Experimental results

Cu1.5CdIn1.5Se4 (F-43m) by measurement -> unit cell a = 5.868 Å
LiTiS2 (P-3m1) by measurement -> unit cell a = 3.459 Å, c = 6.188 Å, 16.03 Å³ per atom
Er2FeC4 (Ibam, polycrystal) by measurement -> unit cell a = 7.506 Å
ZrSiO4 (I41/amd, zircon, tetragonal) by measurement -> unit cell a = 6.606 Å, c = 5.977 Å
Hf3Pd4P3 (Pnma) by measurement -> unit cell a = 16.34 Å
Fe1.5Ni1.5(PO4)2 (P21/c, 295 K) by measurement -> unit cell b = 4.717 Å
Ho4Ti(SeO)4 (C2/m, powder, 295 K) by measurement -> unit cell a = 15.558 Å, c = 9.569 Å
CeIrSi (P213) by measurement -> unit cell a = 6.292 Å